TiNi2Al is a metallic conductor, and has no band gap. Sodium β-alumina (NaAl11O17) is an insulator with a band gap of 6.0 eV. AlGe2 has no band gap: it is a metal. Al2Pt has a band gap of 0 eV. It is a metal. What is the band gap of Pd2HfAl? It has none, as it is a metal. LaAl3Pd2 has no band gap: it is a metal. The band gap of YV2Al20 is 0 eV, as it is metallic. The band gap of hafnium trialuminide (HfAl3) is 0 eV, as it is metallic. Aluminum selenide (Al2Se3) possesses a band gap of 3.1 eV. PuAl2 is a metal, with no band gap.